Rb₂MnP₂Se₆ is a semiconductor with a band gap of 2.41 eV. How wide is the band gap in manganese(II) carbodiimide (MnCN₂)? It's 3.4 eV. Lanthanum manganese oxide has a band gap of around 1.1 eV. Manganic oxide (Mn₂O₃) is known to have a band gap of 0.45 eV. For manganese metal, the band gap is zero. Mn(BiTe₂)₂ is known to have a band gap of about 0.17 eV.